Experimental results

formula & method & melting point [K] \\
\hline
C20H14N2O2S4 (P21/c) & experiment & 572 \\
LiLuF4 (I41/a) & experiment & 1130 \\
C6H11F6N2P (P21/c) & experiment & 334 \\
NbCo2 (Fd-3m, polycrystal) & experiment & 1750 \\